Table 7. Band gap of some solids
Material	E_g (eV)
SrZn₂P₂	1.7
SrCd₂P₂	1.29